The band gap is 3.97 eV for Sr0.98Ba0.02SnO3, 2.5 eV for Bi2YO4Cl, 1.55 eV for trisilver arsenate, 3.65 eV for Gd3WO6Cl3, 3.1 eV for cesium molybdenyl iodate, 2.66 eV for DyV2BiO8, 4.81 eV for Sr4Ta2O9, 4.0 eV for La2NiO4, 4.76 eV for Zn0.4Mg0.6WO4 and 2.6 eV for chromium orthovanadate (CrVO4).